Band gap
- Ag3PS4: 2.43 eV
- Nb3Ag: 0 eV
- AgScO2: 3.8 eV
- AgInTe2: 0.96 eV